GaN (P63mc, film): Solubility limit of B on Ga sites in wurtzite GaN grown by MOVPE at 1000 °C on sapphire: the highest B fraction dissolved, about 1% (a limit under epitaxial growth, not an equilibrium value) by measurement -> value 1 % of Ga sites